Measured properties

formula & method & unit cell \\
\hline
KCa12Si4S2O26F (R-3m) & experiment & a = 7.197 Å, c = 41.224 Å, 13.40 Å³ per atom \\
CaAgAs (P-62m) & experiment & a = 7.204 Å, c = 4.27 Å, 21.32 Å³ per atom \\
MgV2O4 (Fd-3m) & experiment & a = 8.394 Å, 10.56 Å³ per atom \\
CeAuCd (P-62m, powder) & experiment & a = 7.832 Å \\